SnSe
Gap: 0.9 eV

Ca2SnO4
Gap: 5.05 eV

SnO
Gap: 0.7 eV

Ag2MnSnS4
Gap: 2.0 eV

SnI2
Gap: 2.4 eV

Cs2Sn0.25Ti0.75Br6
Gap: 1.81 eV